| Crystal | Eg (eV) |
|---|---|
| Cs3Bi2Cl9 | 3.28 |
| KClO3 | 8.0 |